BaPd(SeO3)2
Band gap: 2.15 eV

dysprosium orthochromite
Band gap: 3.28 eV

AgScO2
Band gap: 3.8 eV

yttrium aluminum borate
Band gap: 7.5 eV

Rh2O3 (I)
Band gap: 1.4 eV

strontium nickel tungstate (Sr2NiWO6)
Band gap: 3.17 eV

AgBiSeO
Band gap: 0.95 eV

lutetium monosilicate (Lu2SiO5)
Band gap: 6.6 eV

nickel phosphate (Ni3(PO4)2)
Band gap: 4.74 eV

aluminum phosphate
Band gap: 8.1 eV